CsPbCO3F is a wide-gap material. Its band gap is 4.15 eV. The band gap in Cs2NaFeCl6 amounts to about 2.07 eV. CsAgPSe3 (E_g = 2.55 eV) is a semiconductor. Cs2TiI6 has a band gap of 1.02 eV. For CsSnBr2Cl, the band gap is approximately 2.1 eV. CsHgYSe3 has a band gap of 2.54 eV.